| Crystal | E_g (eV) |
|---|---|
| samarium metal (Sm) | 0 |
| samarium(II) telluride (SmTe) | 0.63 |
| samarium copper oxide | 1.2 |
| SmSF | 2.53 |